Band gap
- Bi4MoWO12: 2.59 eV
- Ba0.75Sr1.25ZnWO6: 3.58 eV
- tungsten diboride (WB2): 0 eV
- tungsten(IV) selenide (WSe2): 1.2 eV